The accepted value for the band gap of magnesium molybdate is 4.97 eV. The conduction band of lead oxymolybdate (Pb2MoO5) lies about 4.25 eV above its valence band. SnMo6Se8 is a metal (E_g = 0 eV). MoRh2 has no band gap: it is a metal.